RhAsS's band gap is 1.2 eV.

Na0.2K0.8AsSe2 is known to have a band gap of approximately 2.07 eV.